Measured properties

- Bi2S3 (Pnma, 290 K): Hydrostatic pressure coefficient of the second direct optical transition E2 of Bi2S3 (about 1.39 eV at 4.46 kbar, above the fundamental gap, assigned to a deeper valence band to conduction band transition at the zone centre) at 290 K, from a linear fit below 20 kbar; negative means the energy falls under compression (hydrostatic, not uniaxial): value (measured) -7.1 meV/kbar
- WS2 (P63/mmc, 2H, 300 K): A transition, direct at K: value (measured) 2.6 meV/kbar
- CsBr (Pm-3m, 9 K): Hydrostatic pressure coefficient of the D exciton (valence band to Cs 5d-like conduction band, upper member of the doublet, 7.194 eV) with level repulsion removed, from a three-level fit to energies measured over 0-7 kbar at 9 K; negative means a shift to lower energy: value (measured) -6.8 meV/kbar
- Ge0.908Sn0.092 (Fd-3m, diamond-type random alloy, 300 K): effective absorption edge from alpha squared extrapolation, near direct Gamma gap: value (measured) 12.5 meV/kbar
- GaCuS2 (I-42d): Rise of the band gap of CuGaS2 per kbar of hydrostatic pressure, dEg/dP (uniform compression, not biaxial strain; positive means that the gap widens under compression): value (measured) 3.4 meV/kbar
- AlSb (F-43m): Pressure coefficient dEg/dP of the fundamental (indirect) band gap of zinc-blende AlSb under hydrostatic pressure; negative means the gap narrows as pressure rises: value (measured) -4.2 meV/kbar